Another example is Cd0.5Ca0.5O, with a band gap of approximately 2.83 eV.

The band gap of CaCd2P2 (1.58 eV) is narrower than that of Na2CaV4O12 (2.92 eV).

CaRbFe4As4 is a metal, with no band gap.